The valence and conduction bands of Cs2InP2S7 are separated by approximately 3.24 eV.

The band gap of Cu2ZnSn0.1Ge0.9S4 is 2.2 eV.

The valence and conduction bands of Rb6Ta4S25 are separated by approximately 2.35 eV.

Consider Eu3S4, which has a band gap of approximately 1.7 eV.